Table 4. Forbidden gap of some solids
Material	$E_g$ (eV)
KYGeS₄	3.15
KH₃(SeO₃)₂	4.88
K₃AgSn₃Se₈	1.8
KTiNbO₅	3.6